For CaPtIn2, the band gap is zero.

Ca2Si5N8 has a 4.96 eV band gap.

CaB6's band gap is 1.0 eV.

The accepted value for the band gap of CaMgZnN2 is around 2.45 eV.

Take the band gap of Ca2Nb2O7 to be 4.3 eV.

ScCuCa0.05O2's band gap is approximately 3.93 eV.